Some typical values of the bandgap are 3.21 eV for Ba₂SnS₃F₂ and 3.0 eV for Pb₂Ti₄O₉F₂.